MgAlB₄ has a gap of 0 eV. It is a metal.

Zn0.4Mg0.6WO4 has a gap of about 4.76 eV.

For MgSrSnSe₄, E_g = 1.8 eV.

Going from Cd0.56Mg0.44Se to Mg₃N₂, the gap rises from 2.7 eV to 2.8 eV.

Li0.02Mg0.99Zr0.99N2 is a semiconductor with a gap of 2.0 eV.

Mg(SbO₃)₂ is a wide-gap material whose gap is around 4.05 eV.

What is the gap of Mg₃Al₂Si₃O₁₂? It is approximately 8.7 eV.

MgGeP₂ is a semiconductor. Its gap is around 2.0 eV.

MgPtSi is a metallic conductor, and has no gap.